Band-gap energy
- CuGe₂Hf: 0 eV
- NaHfCuS₃: 1.5 eV
- hafnium(IV) selenide (HfSe₂): 1.13 eV
- RbHfCuSe₃: 1.2 eV
- Hf₃Co(CuS₄)₂: 0.22 eV
- Hf0.3Ti0.7Se2: 0.1 eV
- hafnium monoboride (HfB): 0 eV
- BaHf0.176Zr0.824S3: 1.88 eV
- NaHfCuSe₃: 1.3 eV
- hafnium triselenide: 1.02 eV